Cr₂S₃
Bandgap: 0.9 eV

HoCrO₃
Bandgap: 3.29 eV

CrVO₄
Bandgap: 2.6 eV

CrB
Bandgap: 0 eV